Some typical values of the energy gap are 2.3 eV for NaInS2, 2.17 eV for NaSnAsS4, 0 eV for Hg2Na and 3.6 eV for Na2Zn2S3.